The band gap is 0.58 eV for Ga0.877In0.123As0.112Sb0.888, 1.47 eV for GaCuO₂ (Pna21), 3.49 eV for BiGaTeO₆, 0 eV for UIrGa, 0 eV for GaLa₃, 0 eV for UGa₃, 5.49 eV for Y₃GaO₆, 0 eV for GaMo₃, 2.7 eV for AgGaS₂ and 3.54 eV for LiBa₂GaS₄.